Sr2Mg(BO3)2's band gap is 7.21 eV.

CuAlGaO4 has a 1.87 eV band gap.

Bi2O2(BO2(OH)) is a semiconductor whose band gap is approximately 2.85 eV.

The band gap of NaBi3O4Cl2 is 3.04 eV.